Cerium diantimonide (CeSb2) is metallic, so its bandgap is 0 eV.

Take the bandgap of Cs3Sb0.96Bi1.04Cl9 to be 2.83 eV.

Swarts reagent (SbF3) is a wide-gap material with a bandgap of around 4.3 eV.

Take the bandgap of SbI3(S8)3 to be 2.52 eV.